Dy4O4Se3 exhibits a band gap of 1.32 eV.

CsCdDySe3 is characterized by a band gap of around 2.57 eV.

DyMo6Se8 is a metal, with no band gap.

What is the band gap of Dy3GaS6? It is 2.8 eV.